The band gap of K2Fe4O7 is 1.44 eV.

It takes 6.3 eV to lift an electron across the band gap of Sr3Al2O6.

Ba3In2O5Cu2S1.5Se0.5 is a semiconductor whose band gap is approximately 1.65 eV.

SbO2's band gap is 3.26 eV.